The gap is 4.08 eV for SnI₂(O₃F)₂ and 1.98 eV for Cu2ZnSn0.3Ge0.7S4.